Laboratory data

Experiment gives TiO2 (I41/amd, nanostructure) a unit cell of a = 3.788 Å, c = 9.51 Å. Experiment gives Dy3InN (Pm-3m) a unit cell of a = 4.785 Å. Experiments find that LiCdCoF6 (P-31c, powder) has a unit cell of a = 5.086 Å. Experiment gives La4Ga2O9 (P21/c) a unit cell of 16.34 Å³ per atom. Experiments find that Zr2.86N3.52O0.48 (I-43d) has a unit cell of a = 6.755 Å. Experiment gives Dy9.92IrCd3.08 (P63/mmc) a unit cell of c = 9.746 Å. Experiments find that UO3 (P-3m1) has a unit cell of a = 3.97 Å, c = 4.17 Å. Experiment gives ZnPSe3 (R-3) a unit cell of a = 6.29 Å, c = 19.93 Å. Experiment gives IO3 (P-1) a unit cell of a = 5.006 Å, b = 6.741 Å, c = 6.795 Å. Experiments find that Na0.8632Fe0.9Mn0.1O2 (R-3m) has a unit cell of a = 3.019 Å, c = 16.154 Å. Experiment gives TaTc (Pm-3m) a unit cell of a = 3.172 Å, 15.96 Å³ per atom. Experiments find that Al0.8Zn0.2 (Fm-3m, 295 K) has a unit cell of a = 4.033 Å. Experiment gives C2H8PO4N4F (Cc, 120 K) a unit cell of 9.40 Å³ per atom. Experiments find that C6H11F6N2P (P21/c, 173 K) has a unit cell of a = 8.627 Å, b = 9.035 Å, c = 13.469 Å. Experiment gives Zn0.97Mn0.03O (P63mc, doped, wurtzite) a unit cell of a = 3.25 Å, c = 5.206 Å. Experiments find that Cs7Ca4N45 (P-1) has a unit cell of 17.97 Å³ per atom. Experiment gives Ca2B2O5 (P21/c) a unit cell of 11.98 Å³ per atom. Experiments find that AlC3PH8Cl3 (P21/c, 100 K) has a unit cell of 14.35 Å³ per atom. Experiments find that LiZnSb (F-43m, powder) has a unit cell of a = 6.23 Å. Experiment gives Cu3Sb0.92Ge0.08Se4 (I-42m, 98.2% dense) a unit cell of a = 5.646 Å, c = 11.247 Å. Experiment gives TlV4O10 (C2/m) a unit cell of 13.49 Å³ per atom. Experiments find that Sr2YbNbO6 (P21/c, 295 K) has a unit cell of 13.83 Å³ per atom. Experiment gives KVP2O7 (P21/c) a unit cell of 13.21 Å³ per atom. Experiment gives K2ZnCl4 (Pnma) a unit cell of a = 9.046 Å, b = 6.882 Å, c = 12.579 Å, 27.97 Å³ per atom.